formula, source, standard entropy [J/(mol K)]
"Bi2SeO2 (I4/mmm, 298 K)", experimental, 180
"AlPO4 (P3121, 298.15 K)", experimental, 91
"La2O3 (P-3m1, 298.15 K)", experimental, 127
"Gd2O3 (C2/m, 298.15 K)", experimental, 157
"CaCl2 (Pnnm, 298.15 K)", experimental, 108
"CdSO4 (Pmn21, 298.15 K)", experimental, 123
"Ca3N2 (Ia-3, 298.15 K)", experimental, 115
"MnS (Fm-3m, 298 K)", experimental, 80
"LiAlH4 (P21/c, 298.15 K)", experimental, 79
"RbAsF6 (R-3, 298.15 K)", experimental, 224
"FeCl2 (R-3m, 298.15 K)", experimental, 118
"NaNO3 (R-3c, 298.15 K)", experimental, 116
"Li2U(MoO5)2 (P-1, powder, 298.15 K)", experimental, 340
"Sb2Te2.7S0.3 (R-3m, 298 K)", experimental, 244
"Ag (Fm-3m, 298.2 K)", experimental, 43
"YCl3 (C2/m, 298.15 K)", experimental, 151
"C3H7NO2S (P212121, powder, 298.15 K)", experimental, 169